Ce2Ge5Rh3 is metallic, so its band gap is 0 eV.

SrGe2O3S2's band gap is 3.73 eV.